Experimental results

Experiments find that BeTe (F-43m, powder, zinc blende (B3), 300 K) has a bulk modulus of 66.8 GPa.
Experiments find that MgB2 (P6/mmm, ceramic) has a bulk modulus of 142.5 GPa.